As0.7P0.3
Band gap: 0.28 eV

Mn2As4H32S16N8
Band gap: 2.31 eV

GaP0.5As0.5
Band gap: 2.03 eV

V3As
Band gap: 0 eV